| Crystal | Band-gap energy (eV) |
|---|---|
| Sr₂CaMoO₆ | 2.7 |
| YMo₆Se₈ | 0 |
| MoAs₂ | 0 |
| NdMo₆Se₈ | 0 |